IrSi3Th has a band gap of 0 eV. It is a metal.

Another example is Ca3SiO, with a band gap of about 0.87 eV.

Consider Mg2Ge0.8Si0.2, which has a band gap of 0.71 eV.

PrAu2Si2 is a metal, with no band gap.

For LaRhSi, the band gap is zero.

Ba0.42Sr0.58Si2 is a semiconductor. Its band gap is 1.17 eV.

The valence and conduction bands of RuSi0.5Ge0.5 are separated by approximately 0.2 eV.

Silicon dioxide has a band gap of around 9.0 eV.

Consider Y6Si2.5S14, which has a band gap of 2.4 eV.

The conduction band of Si2Sb2Te5 lies about 0.62 eV above its valence band.